Li0.02Mg0.99Zr0.99N2 (E_g = 2.0 eV) is a semiconductor. How wide is the band gap in lithium zinc nitride (LiZnN)? It's approximately 1.98 eV. Zn0.51Ga0.49N0.49O0.51 (E_g = 2.65 eV) is a semiconductor. BaYSi4N7's band gap is approximately 4.9 eV.